What is the band gap of neptunium? It has none, as it is a metal. Al8Fe4Np has no band gap: it is a metal.